Reported measurements

- AlN (F-43m, film, 300 K): Room-temperature band-edge photoluminescence energy (approximate, absolute value) of a zincblende GaN/AlN superlattice with (001), not (110), interfaces: 100 periods of 4 nm GaN and 2 nm AlN: value (experimental) 3.4 eV
- SrTiO3 (Pm-3m, film): Apparent Arrhenius activation energy (positive barrier, ±0.03 eV) of tracer diffusion of hydride ions on the oxygen sites of SrTiO3-xHx, with x about 0.45 (estimated from the CaH2 treatment time): value (experimental) 0.47 eV
- TiO2 (I41/amd, powder): Band gap of rutile TiO2 from an indirect-transition Tauc plot, against 3.25 eV for anatase measured the same way; the change from anatase to rutile lowers the gap by 0.22 eV: value (experimental) 3.03 eV
- Cu (Fm-3m): Formation enthalpy of a single Cu vacancy in pure fcc copper, from thermal-equilibrium vacancies (positive = costs energy; uncertainty 0.05 eV): value (experimental) 1.31 eV